What is the bandgap of YbIn₅Co? It has none, as it is a metal.

UCo₂Zn₂₀ is a metallic conductor, and has no bandgap.